Table 6. Band gap of some solids
Material	$E_g$ (eV)
In2FeS3.6Se0.4	1.33
URhIn₅	0
Li₃InP₂	1.99
InAs	0.36
NaIn₅S₈	2.4
AgIn₅Se₈	1.1